Band gap
- RuS1.95: 1.36 eV
- Sn7Ru3: 0 eV